magnesium telluride
Gap: 3.5 eV

ditellurium bromide (Te₂Br)
Gap: 0.6 eV

cadmium(II) telluride
Gap: 1.48 eV

Cu0.55Ag0.4InTe2
Gap: 0.89 eV